[lab-measured] BaTiO3 (R3m): Ferroelectric Curie temperature (rhombohedral to cubic) with 13% of Ti replaced by Sn (Curie point 130 °C undoped): value = 27 °C
[lab-measured] GeTe (R3m): Temperature of the polar rhombohedral (R3m, ferroelectric order) to cubic rocksalt transition in Ge0.8Sn0.2Te, with 20% of Ge replaced by Sn, estimated from a broad thermal conductivity anomaly (±25 °C); Sn lowers it from about 400 °C in pure GeTe: value = 300 °C
[lab-measured] BaTiO3 (Pm-3m): Ferroelectric Curie temperature (cubic paraelectric to tetragonal ferroelectric) with 40% of the Ba in BaTiO3 replaced by Sr, down from 125 °C without Sr: value = 0 °C
[lab-measured] SiO2 (P3121): Approximate temperature of the displacive alpha-to-beta quartz transition with 24% of Si replaced by Ge, up from 573 °C in pure quartz: value = 1026 °C
[lab-measured] BaTiO3 (P4mm): Ferroelectric Curie temperature (tetragonal to cubic) of BaTiO3 with 45% of Ba replaced by Sr, down from 125 °C without Sr: value = -20 °C
[lab-measured] BaTiO3 (P4mm, powder): Ferroelectric Curie temperature (tetragonal to cubic) of Sr-free BaTiO3, the x = 0 reference of a Ba1-xSrxTiO3 series: value = 125 °C
[lab-measured] BaTiO3 (R3m, powder): Temperature at which rhombohedral ferroelectric order gives way to orthorhombic on heating, in undoped BaTiO3 (reference of the Sn series): value = -64 °C
[lab-measured] BaTiO3 (P4mm): Ferroelectric Curie temperature (tetragonal to cubic) of BaTiO3 with 40% of Ba replaced by Sr, down from 125 °C without Sr: value = 2 °C